Laboratory data

| composition | value [degrees], experimental |
|---|---|
| TaGaO4 (P2/c, powder): Monoclinic angle beta of Cr-doped GaTaO4 with 50% of the Ta replaced by Nb, up from 90.394 degrees without Nb | 90.521 |
| SiO2 (P41212): Size of the added tilt of the SiO4 tetrahedra of alpha-cristobalite about their twofold <110> axis, from ambient pressure to 1.05 GPa hydrostatic pressure | 4.5 |
| C22H12S2 (P21, powder): Size of the change in the monoclinic angle β of DNTT between ambient pressure and about 2 GPa of hydrostatic pressure (approximate magnitude only, the text gives no sign; no phase transition in this range) | 10 |
| KIO3 (P1): Rhombohedral cell angle alpha at 8.7 GPa of the R3 phase that triclinic P1 KIO3 turns into above 7 GPa | 62.4 |